The band gap is 0 eV for Pt5Th, 0.64 eV for PtS, 0 eV for Nb2Pt, 0 eV for BiPt, 0 eV for PtCoO2, 0 eV for LaPt2, 0 eV for SmPt3Si, 0 eV for LaPtSi, 0 eV for Ce3PtIn11 and 0 eV for Y3Pt4Ge13.